ScPO4
Band gap: 7.2 eV

PrVO4
Band gap: 3.06 eV

ThO2
Band gap: 5.75 eV

RbWTaO6
Band gap: 3.8 eV

Y4S3(Si2O7)
Band gap: 3.6 eV

YbFeO3
Band gap: 2.1 eV